{"formula": "VCl2 (P-3m1, in a 120° structure, by neutron polarisation analysis)", "source": "experimental", "direction of the moments": "in the ac plane"}
{"formula": "CoTiO3 (R-3)", "source": "experimental", "direction of the moments": "in the basal plane"}
{"formula": "NdCoGe3 (I4mm, of the Nd moments, from the magnetic anisotropy, on a single crystal, for Nd)", "source": "experimental", "direction of the moments": "in the basal plane"}
{"formula": "Sr2CoClO3 (P4/nmm, at 3 K, by neutron diffraction, on a powder)", "source": "experimental", "direction of the moments": "along [110]"}
{"formula": "Pu2O3 (P-3m1, below 19 K, by neutron diffraction, on a polycrystal)", "source": "experimental", "direction of the moments": "along c"}
{"formula": "UPb3 (Pm-3m, normal to the ferromagnetic planes, at 4.2 K, by neutron diffraction, on a polycrystal)", "source": "experimental", "direction of the moments": "along [001]"}
{"formula": "Cr2Si2Tb (I4/mmm, of the Cr moments, by neutron diffraction, for Cr)", "source": "experimental", "direction of the moments": "along c"}
{"formula": "EuCd2Sb2 (P-3m1, at about 5 K, by resonant x-ray scattering, on a single crystal)", "source": "experimental", "direction of the moments": "in the basal plane"}